Cu0.8Ag0.2In5S8
Band gap: 1.34 eV

CuCr₂Se₄
Band gap: 0 eV